The energy gap of Nd3WO6Cl3 is 3.66 eV. Rb2SnBr3Cl3 is a wide-gap material whose energy gap is 3.14 eV. LiCl (E_g = 9.4 eV) is an insulator. Another example is Cs2Tl2Cl6, with an energy gap of approximately 2.5 eV. Cs2In2Cl6 is a semiconductor. Its energy gap is around 3.0 eV. SrCl2 is an insulator. Its energy gap is about 7.5 eV. The accepted value for the energy gap of Ca2FeClO3 is around 2.19 eV. Ag5P(S2Cl)2 and Cs2NaInCl6 have energy gaps of 2.71 and 4.9 eV, respectively. The accepted value for the energy gap of VOCl is 2.0 eV.